SnMo₆S₆Se₂ is a metal, with no band gap. Another example is RuSe₂, with a band gap of about 0.9 eV. AgTlSe₂ is known to have a band gap of 0.72 eV. The valence and conduction bands of SnSe0.67S0.3I0.03 are separated by approximately 0.97 eV.